It takes 2.5 eV to lift an electron across the band gap of Bi6Fe2Ti3O18.

AgBiSe2 is known to have a band gap of 0.6 eV.

Cs3Bi2Br4.44I4.56 possesses a band gap of 2.13 eV.

GdV2BiO8 (E_g = 2.6 eV) is a semiconductor.

BiO2 and BiGaTeO6 have band gaps of 2.0 and 3.49 eV, respectively.

Another example is Bi4Ti3O12, with a band gap of approximately 3.1 eV.

The valence and conduction bands of LiBiO3 are separated by approximately 1.63 eV.

With a band gap of 1.1 eV, BiNiO3 is a semiconductor.

With a band gap of 4.05 eV, Bi7O5F11 is a wide-gap material.